For ThNiAsN, the bandgap is zero. La4As3 has a bandgap of 0 eV. It is a metal. ZrAs is a metallic conductor, and has no bandgap. How wide is the bandgap in ZnSnAs2? It's approximately 0.7 eV.